{"formula": "UCoO4 (Imma, powder, for Co)", "source": "measured", "ordered moment [μB]": 4}
{"formula": "Y2Fe17 (R-3m, powder, for Fe, 10 K)", "source": "measured", "ordered moment [μB]": 1.88}
{"formula": "CoFeMnGa (F-43m, for Co, 295 K)", "source": "measured", "ordered moment [μB]": 0.85}
{"formula": "PrNi2B2C (I4/mmm, powder, for Pr)", "source": "measured", "ordered moment [μB]": 0.81}
{"formula": "NdSb (Fm-3m, antiferromagnetic phase of rock salt structure, for Nd)", "source": "measured", "ordered moment [μB]": 2.9}
{"formula": "LuMn6Sn6 (P6/mmm, roughly, at 2 K, by neutron diffraction, for Mn)", "source": "measured", "ordered moment [μB]": 2.15}
{"formula": "TbHO2 (P21/m, powder, for Tb, 4.2 K)", "source": "measured", "ordered moment [μB]": 8.02}
{"formula": "FeVO4 (P-1, the largest of three sites, along the ellipse's major axis, at 2 K, by neutron diffraction, for Fe)", "source": "measured", "ordered moment [μB]": 4.51}
{"formula": "ErAl2 (Fd-3m, powder, for Er)", "source": "measured", "ordered moment [μB]": 8.3}
{"formula": "PuFe2 (Fd-3m, polycrystal, for Pu)", "source": "measured", "ordered moment [μB]": 0.45}
{"formula": "FeBr2 (P-3m1, for Fe)", "source": "measured", "ordered moment [μB]": 3.9}
{"formula": "Sm2Ti2O7 (Fd-3m, at 0.05 K, by neutron diffraction, on a single crystal, for Sm)", "source": "measured", "ordered moment [μB]": 0.44}
{"formula": "NaMnSb (P4/nmm, at 24 K, by neutron diffraction, for Mn)", "source": "measured", "ordered moment [μB]": 4.08}
{"formula": "CeIrAl4Si2 (P4/mmm, at 3.2 K, by neutron diffraction, on a powder, for Ce)", "source": "measured", "ordered moment [μB]": 1.41}
{"formula": "Sr2CoO3F (I4/mmm, for Co, 3 K)", "source": "measured", "ordered moment [μB]": 3.18}
{"formula": "YCo4Si (P6/mmm, powder, hexagonal CaCu5-type, for Co, 5 K)", "source": "measured", "ordered moment [μB]": 0.56}
{"formula": "Sc(FeGe)6 (P6/mmm, powder, for Fe, 2 K)", "source": "measured", "ordered moment [μB]": 1.52}
{"formula": "CoFeMnGe (F-43m, polycrystal, for Co, 295 K)", "source": "measured", "ordered moment [μB]": 0.82}
{"formula": "CsMnAs (P4/nmm, powder, for Mn, 10 K)", "source": "measured", "ordered moment [μB]": 4.07}
{"formula": "Sr2CoAg2(SeO)2 (I4/mmm, powder, for Co, 5 K)", "source": "measured", "ordered moment [μB]": 3.7}
{"formula": "Cu2FeSiS4 (Pmn21, powder, for Fe, 2 K)", "source": "measured", "ordered moment [μB]": 2.9}
{"formula": "NdMn4.5Fe1.5Ge6 (P6/mmm, for Nd, 30 K)", "source": "measured", "ordered moment [μB]": 2.6}
{"formula": "TbH2 (Fm-3m, powder, for Tb, 4 K)", "source": "measured", "ordered moment [μB]": 7.9}
{"formula": "NdCoGe (P4/nmm, powder, for Nd)", "source": "measured", "ordered moment [μB]": 2.62}
{"formula": "EuCrO3 (Pnma, powder, for Cr, 3.5 K)", "source": "measured", "ordered moment [μB]": 2.4}
{"formula": "CaNi3P4O14 (P21/c, powder, monoclinic trimer chain, for Ni, 1.5 K)", "source": "measured", "ordered moment [μB]": 1.98}
{"formula": "SeCuO3 (P21/c, monoclinic, for Cu, 1.5 K)", "source": "measured", "ordered moment [μB]": 0.46}
{"formula": "MnGeO3 (C2/c, powder, for Mn, 4 K)", "source": "measured", "ordered moment [μB]": 4.29}
{"formula": "Co0.5Pd0.5 (Fm-3m, for Co)", "source": "measured", "ordered moment [μB]": 1.97}
{"formula": "FePt3 (Pm-3m, for Fe)", "source": "measured", "ordered moment [μB]": 3.3}
{"formula": "FeCr2S4 (Fd-3m, at 4 K, by neutron diffraction, on a powder, for Cr)", "source": "measured", "ordered moment [μB]": 2.64}
{"formula": "Cr0.99Fe0.01 (Im-3m, for Cr, 4.2 K)", "source": "measured", "ordered moment [μB]": 0.6}